The energy gap is 0.95 eV for Ba2FeSbS5, 5.18 eV for La(OH)SO4, 2.34 eV for Ce2SiS5 and 3.8 eV for barium sulphide.